Another example is LiAlSe2, with a forbidden gap of about 3.6 eV. For Ca2Al3Si4, the forbidden gap is zero. Nb4AlC3 is a metal (Eg = 0 eV). Al5C3N is a semiconductor whose forbidden gap is about 2.2 eV. CaGdAlO4 possesses a forbidden gap of 4.5 eV. The forbidden gap in CsAl0.33W1.67O6 amounts to 3.5 eV.